ScAu has a band gap of 0 eV. It is a metal.

ScNi2B2C is a metal ($E_g$ = 0 eV).

Sc3Rh is metallic, so its band gap is 0 eV.

For Mg(ScSe2)2, the band gap is 2.3 eV.

ScB2 has no band gap: it is a metal.

For Sc2S3, $E_g$ = 2.8 eV.

Going from Sc2Se3 to LaScO3, the band gap rises from 2.13 eV to 6.0 eV.

The conduction band of Ba3Sc2Ag2Se2O5 lies 2.58 eV above its valence band.

How wide is the band gap in GdScS3? It's about 2.1 eV.